$E_g$(Sr₂Ta₂O₇) = 4.6 eV. Sr0.25Pb1.75GeSe4 possesses a band gap of around 1.45 eV.